| Compound | E_g (eV) |
|---|---|
| Bi2K | 0 |
| BiOBr0.125I0.875 | 1.75 |
| BiNa | 0 |
| Cs3Bi2Br4.44I4.56 | 2.13 |